PrRh2Si2 has a band gap of 0 eV. It is a metal. The band gap of YCo9Si4 is 0 eV, as it is metallic.